Table 4. Bandgap of some solids
Material	$E_g$ (eV)
Ga0.6In1.4Se3	2.09
Ti2In5	0
InSb2Se4Br	1.35
indium digermanate	4.43
AgInS2 (chalcopyrite)	1.9
Ga0.917In0.083As0.079Sb0.921	0.62
indium(III) oxide	2.8
CeCoIn5	0
InHg	0
In0.99Ga0.01As	0.41